C16H22Cl6F2N2Sn is a wide-gap material whose band gap is approximately 4.24 eV.

K3AgSn3Se8 has a 1.8 eV band gap.

SnCu5 is a metallic conductor, and has no band gap.

The band gap in ZrNiSn amounts to about 0.46 eV.